NaF (Fm-3m, powder, 707 K): Cubic lattice constant reached on heating to 434 °C by NaH0.5F0.5 (NaF with half of its F replaced by H), which expands from 4.7407 Å at room temperature | measured | value 4.8363 Å
Mn3Al10 (P63/mmc): Mn–Mn distance within the Mn triangles of Mn3Al9Si (one Al in ten replaced by Si), shortened from 2.75 Å in Si-free Mn3Al10 | measured | value 2.69 Å
In (I4/mmm, powder, 78 K): Basal edge a of the face-centred tetragonal cell (√2 times the I4/mmm a) of indium with 5 at.% Bi at 78 K; c/a rises with Bi content (1.10666 here) | measured | value 4.5512 Å
MgO (Fm-3m, powder, 295 K): Pd-Mg second-shell distance around Pd (as Pd4+) dissolved on Mg sites in MgO, 0.2 wt% Pd from Pd nanoparticles heated in air at 1073 K; the host's Mg-Mg distance is 3.01 Å | measured | value 2.99 Å
Al2SiO5 (Pnnm): Mean Fe-O bond length around dilute Fe3+ replacing Al in natural andalusite from Intiga, Brazil (minor impurity, amount given only qualitatively), averaged over Fe on the octahedral and 5-fold Al sites; ±0.009 | measured | value 1.962 Å
MgO (Fm-3m, powder, 295 K): Pd-O nearest-neighbour distance around Pd (as Pd4+) dissolved on Mg sites inside MgO grains, 0.2 wt% Pd from a tetraammine salt heated in air at 1073 K; shorter than the host's Mg-O distance of 2.11 Å | measured | value 2.05 Å
MoN (P-6m2, powder): Lattice constant a of nitrogen-ordered P63mc MoN, made by high-pressure annealing of nitrogen-disordered MoN with the small WC-sized cell (a = 2.87 Å); the cell doubles along a and c on ordering | measured | value 5.7366 Å